Li2TiTeO6 is a wide-gap material with a band gap of around 3.67 eV.

What is the band gap of MgTi2(PO5)2? It is approximately 3.37 eV.

Ti0.993V0.007O2 is a wide-gap material with a band gap of 3.18 eV.

What is the band gap of Bi2Ti2O7? It is 3.0 eV.

It takes 0.2 eV to lift an electron across the band gap of LaTiO3.

BaBi4Ti4O15 possesses a band gap of about 3.3 eV.